What is the band gap of CsAgPSe3? It is 2.55 eV. With a band gap of 3.0 eV, Cs2In2Cl6 is a semiconductor.